| Compound | E_g (eV) |
|---|---|
| copper(II) metaborate | 4.0 |
| YSeBO₂ | 3.45 |
| Ga₄B₂O₉ | 4.46 |
| LaBS₃ | 3.18 |
| B (β-rhombohedral) | 1.56 |
| cobalt monoboride (CoB) | 0 |
| cerium nickel borocarbide | 0 |
| Al(FeB)₂ | 0 |
| YNi₄B | 0 |
| Nb₃B₄ | 0 |